Consider K2Zn3S4, which has a band gap of around 3.7 eV.

Bismuth thioiodide (BiSI) is known to have a band gap of 1.63 eV.

The band gap of Bi1.1Sb0.9Te2S is approximately 0.36 eV.

The accepted value for the band gap of Mn2As4H32S16N8 is about 2.31 eV.

How wide is the band gap in copper aluminum disulfide? It's 3.5 eV.

Zinc aluminum sulfide (ZnAl2S4) exhibits a band gap of 3.42 eV.

Take the band gap of Cu2SiS3 to be approximately 2.56 eV.

Yttrium titanium oxysulfide is a semiconductor with a band gap of approximately 1.9 eV.

The band gap of stannic sulfide (SnS2) is 2.2 eV.

AgHgAsS3 is a semiconductor with a band gap of 1.9 eV.